| Material | Band-gap energy (eV) |
|---|---|
| KSbP2S6 | 2.9 |
| AgPbSbS3 | 1.5 |
| KEuSiS4 | 1.72 |
| Pb2.8SBr1.8I1.9 | 2.29 |
| Sr18Ge9O5S31 | 3.61 |
| Ga2S3 | 2.84 |